The band gap of tetrapotassium hexaniobate is around 3.3 eV.

How wide is the band gap in Cs2NaLu0.995Ce0.005Br6? It's 6.46 eV.

NaGe₃P₃ is a semiconductor. Its band gap is 2.06 eV.

For NaSb₃F₁₀, Eg = 5.0 eV.